The bandgap of CuSe₂Cl is approximately 1.45 eV.

Ta₂Se is metallic, so its bandgap is 0 eV.

The bandgap in PbTe0.6Se0.35S0.05 amounts to approximately 0.31 eV.

The accepted value for the bandgap of AgAlSnSe₄ is 1.85 eV.